{"formula": "PbF2 (Fm-3m, at room temperature, on a single crystal)", "source": "measured", "elastic constant C44 [GPa]": 20.8}